It takes 1.63 eV to lift an electron across the band gap of Tl2Au4S3.

CsCdAuS2 (E_g = 3.06 eV) is a wide-gap material.

EuAu5 is a metal (E_g = 0 eV).

Mn2Au is a metal (E_g = 0 eV).

For CaAuIn2, the band gap is zero.

AuGa2 has no band gap: it is a metal.

Cs2Au2I6 (E_g = 1.31 eV) is a semiconductor.

PrAu2Si2 is a metal (E_g = 0 eV).

Cu3Au has a band gap of 0 eV. It is a metal.

The conduction band of CdAs2 lies about 1.0 eV above its valence band.